The valence and conduction bands of Cu2BaSnS4 are separated by 1.95 eV.

UCu2Ge2 is a metal (Eg = 0 eV).

The band gap of SrCu2As2 is 0 eV, as it is metallic.

Another example is copper(I) chloride (CuCl), with a band gap of 3.4 eV.